Al has no band gap: it is a metal.

SrCo2Al9 is metallic, so its band gap is 0 eV.